With a forbidden gap of about 1.5 eV, Tl4SnSe4 is a semiconductor. It takes 2.4 eV to lift an electron across the forbidden gap of NaInSnS4. SmInO3 (Eg = 4.12 eV) is a wide-gap material. SmTe (Eg = 0.63 eV) is a semiconductor. Eg(Sm2Ti2O7) = 3.5 eV. Take the forbidden gap of SmSF to be 2.53 eV. SmTaO4 is characterized by a forbidden gap of around 3.68 eV. Another example is KSmGeSe4, with a forbidden gap of 2.2 eV. It takes approximately 2.29 eV to lift an electron across the forbidden gap of CuSm3GeS7. What is the forbidden gap of Sm2O3? It is 5.0 eV.